Take the bandgap of SnS1.88Se0.12 to be 2.01 eV. Na6CdS4 is a semiconductor. Its bandgap is 2.92 eV. Going from Cu2BaSnSe2S2 to BaPS3, the bandgap rises from 1.63 eV to 4.3 eV.